What is the band gap of CeRhSn₂? It has none, as it is a metal.

The band gap of EuRhIn is 0 eV, as it is metallic.

LaRhIn₅ has a band gap of 0 eV. It is a metal.

The band gap of B₄Rh₄Sm is 0 eV, as it is metallic.

RhSeCl is characterized by a band gap of 1.4 eV.

The band gap of CeRhSi₃ is 0 eV, as it is metallic.